| Material | Energy gap (eV) |
|---|---|
| Cu2I2Se6 | 1.95 |
| Hf2Se3S | 1.35 |
| Ga4SnSe7 | 2.55 |
| Tl2SiSe3 | 2.1 |
| SnS1.62Se0.38 | 1.79 |
| Bi2Te2.1Se0.9 | 0.33 |